Consider Cu2GeS0.6Se2.4, which has a band gap of 1.07 eV. How wide is the band gap in Na₂MnGe₂Se₆? It's 1.93 eV.